| formula | unit cell, measured |
|---|---|
| In2Ir2O7 (Fd-3m, powder, 295 K) | a = 9.988 Å |
| Ca2Ge (Pnma) | a = 7.734 Å, b = 4.834 Å, c = 9.069 Å |
| CaHg1.25Sn0.75 (P6/mmm) | a = 4.86 Å, c = 3.7 Å |
| Au (Fm-3m, fcc) | a = 4.08 Å |
| Zr2Rh (I4/mcm) | a = 6.496 Å, c = 5.605 Å |
| Ca3TaGa1.5Al1.5Si2O14 (P321, 293 K) | a = 8.08 Å, c = 4.955 Å |
| LiSCN (Pnma) | c = 5.299 Å |
| TbRh6Ge4 (P-6m2) | c = 3.8 Å |